| Crystal | $E_g$ (eV) |
|---|---|
| trizinc diarsenide | 0.93 |
| Cd0.37Zn0.63Se | 2.23 |